Reported measurements

## C9H8O2S (P21/c, 293 K)
Experimental results
unit cell: 10.4 Å³ per atom

## YPtIn (P-62m)
Experimental results
unit cell: c = 3.85 Å

## UTl3 (Pm-3m)
Experimental results
unit cell: a = 4.67 Å

## ScFe2 (P63/mmc, powder, 300 K)
Experimental results
unit cell: a = 4.97 Å, c = 8.13 Å

## TaH6C2Cl3O2 (P-1, 100 K)
Experimental results
unit cell: 13.6 Å³ per atom

## RbNa2BO3 (Pmmn)
Experimental results
unit cell: b = 6.13 Å

## C8H7ClO2Ru (P21/c, 150 K)
Experimental results
unit cell: a = 8.45 Å

## AlRe2 (I4/mmm, powder)
Experimental results
unit cell: a = 2.98 Å, c = 9.58 Å

## Y7C2I12N (P-1)
Experimental results
unit cell: 34.1 Å³ per atom

## CsCdAsSe3 (P21/c, 296 K)
Experimental results
unit cell: 32.1 Å³ per atom

## TeH10C4S2Br4 (P1, 120 K)
Experimental results
unit cell: 15.8 Å³ per atom

## EuAg4As2 (R-3m)
Experimental results
unit cell: a = 4.54 Å